CeInPt4 is a metallic conductor, and has no band gap. How wide is the band gap in Ce3I(SiS4)2? It's 2.92 eV. CeRuSi3 is a metallic conductor, and has no band gap. CeAuAl3 has a band gap of 0 eV. It is a metal. CeCoSi3 is a metal, with no band gap. Another example is Zn0.33Cd0.67Se, with a band gap of about 1.99 eV.